Some typical values of the band-gap energy are 0.38 eV for bismuth telluroiodide, 4.0 eV for rubidium iodate (RbIO3), 3.7 eV for cobaltous iodate, 1.38 eV for Cs2SnI5.28Cl0.72, 0.1 eV for BiBr0.5I0.5 and 1.2 eV for rhodium triiodide.